Laboratory data

| compound | value [at.% Zn], lab-measured |
|---|---|
| V (Im-3m, 723 K): Solid solubility limit of Zn in bcc V at 450 °C (the most Zn that dissolves at equilibrium; it rises with temperature) | 2.1 |
| Zr (P63/mmc, 1048 K): Solubility limit of Zn in hcp alpha-Zr at 775 °C, next to bcc beta-Zr(Zn), in atomic percent Zn (±0.3) | 2.2 |
| Al2Cu (I4/mcm): Zn content dissolved in theta-Al2Cu (percent of all atoms) in equilibrium at 400 °C with an fcc Al solid solution holding 35.4 at.% Zn; the highest Zn uptake measured in the study, at a phase composition of 65.8 at.% Al and 31.5 at.% Cu | 2.7 |